| Material | Gap (eV) |
|---|---|
| Nb₈Cu₂O₂₁ | 1.65 |
| Bi₄MoWO₁₂ | 2.59 |
| SrCu₂O₂ | 3.3 |
| cobalt tantalate (CoTa₂O₆) | 3.22 |
| lanthanum aluminum oxide (LaAlO₃) | 5.6 |
| CaV₂O₄ | 0.07 |
| Sr2Ni0.2Zn0.8TeO6 | 4.05 |
| YBa₂Cu₃O₆ | 1.7 |
| NaOsO₃ | 0.1 |
| CeOs₂ | 0 |